Reported measurements

B10H16CO (P21/c, 143 K) was studied experimentally, and its unit cell equals 8.9 Å³ per atom.